Table 4. Band gap of some solids
Material	$E_g$ (eV)
Ca5C60	0
Ca3GeO	0.8
Ca2GeGa2S6O	3.15
Ca2ZnN2	1.6